Values from experiment

[experimental] Al9Rh2 (P21/c): unit cell = a = 6.35 Å